For germanium(IV) selenide (GeSe2), E_g = 2.5 eV. For Ge30P16Te8, the bandgap is 0.62 eV. LaCrGe3 is a metal, with no bandgap. The bandgap of ScPdGe is 0 eV, as it is metallic.